Band gap
- Cs2HfCl6: 5.6 eV
- Cs2KBiCl6: 3.35 eV